| Compound | Energy gap (eV) |
|---|---|
| CsAgCl₂ | 4.17 |
| Ag₂HgSnS₄ | 1.38 |
| Cs₂BiAgCl₆ | 2.77 |
| Ag₂S (monoclinic) | 1.0 |
| Cu0.75Ag0.2InTe2 | 0.93 |
| AgNb0.35Ta0.65O3 | 3.0 |
| Ti₂AlC | 0 |
| Zr₃Al | 0 |
| CuAl | 0 |
| Al0.4Ga0.6Sb | 1.16 |